composition & method & Vickers hardness [GPa] \\
\hline
BaB6 (Pm-3m, load 0.29 N) & experiment & 29.4 \\